| formula | isomer shift [mm/s], measured |
|---|---|
| EuS (Fm-3m, against EuF₃, at room temperature, for Eu) | -11 |
| Sn (I41/amd, against BaSnO₃, at room temperature, by Mössbauer spectroscopy, on a bulk sample, for Sn) | 2.6 |